Rb₆Ta₄S₂₅ is a semiconductor with a band gap of about 2.35 eV.

The band gap of Sb₂S₃ (1.7 eV) is narrower than that of CdIn₂S₄ (2.28 eV).

The accepted value for the band gap of BaHf0.45Zr0.55S3 is approximately 1.88 eV.

HfS1.66Se0.34 and Hg₃S₂Cl₂ have band gaps of 1.73 and 2.56 eV, respectively.